AuIn5Te8 and CuInS1.2Se0.8 have gaps of 0.77 and 1.16 eV, respectively.

The accepted value for the gap of NaIn5S8 is about 2.4 eV.

Ga0.2In0.8P's gap is about 1.54 eV.

How wide is the gap in BaCu3InS4? It's 2.02 eV.

Take the gap of InPS4 to be 3.44 eV.